Take the energy gap of In0.821Ga0.179As to be about 0.54 eV. The energy gap in aluminum arsenide amounts to around 2.16 eV. Ca6As1.01Sb0.99N2 is known to have an energy gap of 1.5 eV. The energy gap of V₂AsC is 0 eV, as it is metallic.